Q: What unit cell has been measured for CaAl2Ge2 (P-3m1, powder)?
A: a = 4.175 Å, c = 7.173 Å.

Task: give the experimental result for Ta2CrO6 (P21/c).
Answer: unit cell 11.64 Å³ per atom

Q: What unit cell has been measured for Al1.9916Cr0.0084O3 (R-3c, doped, corundum, hexagonal setting, 298.15 K)?
A: a = 4.761 Å, c = 12.996 Å.

Q: What unit cell has been measured for C28H10F8S4 (P21/c, 153 K)?
A: a = 6.258 Å.

Task: give the experimental result for Tm5Ni2In4 (Pbam, polycrystal, 295 K).
Answer: unit cell c = 3.541 Å

Q: What unit cell has been measured for Ag0.788Sb0.788Cd0.424S2 (C2/c, 295 K)?
A: a = 12.877 Å, c = 13.234 Å.

Q: What unit cell has been measured for Fe4MnPB2 (I4/mcm)?
A: a = 5.495 Å, c = 10.375 Å.

Task: give the experimental result for BaFeSi4O10 (P21212).
Answer: unit cell a = 7.349 Å, b = 7.515 Å, c = 7.894 Å, 13.62 Å³ per atom

Q: What unit cell has been measured for Cs2WO1.3Cl4.7 (Fm-3m)?
A: a = 10.208 Å.

Q: What unit cell has been measured for H13C11N2ClO (P-1, 296 K)?
A: a = 7.348 Å, b = 8.642 Å, c = 9.832 Å.

Task: give the experimental result for H5C6N4Cl (P21/c, 100 K).
Answer: unit cell 10.77 Å³ per atom

Task: give the experimental result for U2Ta6O19 (P63/mcm).
Answer: unit cell a = 6.266 Å, c = 19.86 Å, 12.51 Å³ per atom

Task: give the experimental result for Ho2Te4SO14 (P-1, 100 K).
Answer: unit cell 14.20 Å³ per atom

Task: give the experimental result for MnPb2O4 (P-421c).
Answer: unit cell a = 12.773 Å, c = 5.142 Å, 14.98 Å³ per atom

Task: give the experimental result for LaNi3.5Mn1.5 (P6/mmm, 295 K).
Answer: unit cell a = 5.139 Å, c = 4.11 Å

Task: give the experimental result for SiBi2O5 (Cmc21).
Answer: unit cell a = 15.19 Å, c = 5.314 Å

Task: give the experimental result for La0.40Sm0.40Dy0.42Er0.40Nd0.38O3 (C2/m, powder, B-type monoclinic (Sm2O3-type), 300 K).
Answer: unit cell a = 14.244 Å, b = 3.603 Å, c = 8.839 Å

Q: What unit cell has been measured for LiYF4 (I41/a)?
A: a = 5.164 Å, c = 10.741 Å, 11.93 Å³ per atom.

Task: give the experimental result for N7H5 (P21/c, 150 K).
Answer: unit cell 8.82 Å³ per atom

Task: give the experimental result for BaEr2CoO5 (Immm).
Answer: unit cell a = 3.734 Å, b = 5.77 Å, c = 11.421 Å

Task: give the experimental result for ThMn4Cu3O12 (Im-3).
Answer: unit cell a = 7.359 Å, 9.96 Å³ per atom

Q: What unit cell has been measured for C22H34F12MgO12 (P-1, 200 K)?
A: 10.25 Å³ per atom.

Task: give the experimental result for YbCuMo2O8 (Pbca).
Answer: unit cell a = 9.629 Å, b = 14.467 Å, c = 10.094 Å, 14.65 Å³ per atom

Task: give the experimental result for SrAs2(HO2)4 (P-1).
Answer: unit cell a = 8.707 Å, b = 7.872 Å, c = 5.939 Å

Q: What unit cell has been measured for Cd0.9Ni0.1S (P63mc, nanostructure)?
A: a = 4.112 Å, c = 6.695 Å.

Task: give the experimental result for C12H30Cl6MnN2O2 (C2/c, 103 K).
Answer: unit cell 10.61 Å³ per atom

Q: What unit cell has been measured for KCr4O8 (I4/m)?
A: a = 9.76 Å, c = 2.93 Å.

Q: What unit cell has been measured for YFeO3 (Pnma, powder, orthorhombic perovskite, Pnma setting, 300 K)?
A: a = 5.594 Å, b = 7.612 Å, c = 5.281 Å.

Task: give the experimental result for Zn0.9935Al0.0065O (P63mc, doped, hexagonal wurtzite).
Answer: unit cell a = 3.241 Å, c = 5.194 Å

Q: What unit cell has been measured for Zr0.981Hf0.019S0.97Se1.03 (P-3m1)?
A: c = 6.046 Å.

Task: give the experimental result for LiAuF6 (R-3, powder, 299 K).
Answer: unit cell a = 5.003 Å, c = 13.716 Å

Task: give the experimental result for Sr2V3HO9 (P21/m, 293 K).
Answer: unit cell 12.64 Å³ per atom